Reported measurements

Experiments find that Cu2O (Pn-3m) has a melting point of 1510 K.